Consider SbTaO4, which has a bandgap of about 3.7 eV.

Sb2S3 has a bandgap of around 1.7 eV.

The bandgap of Ga0.938In0.062As0.059Sb0.941 is approximately 0.64 eV.

Sb1.97Cr0.03Te3 has a 0.17 eV bandgap.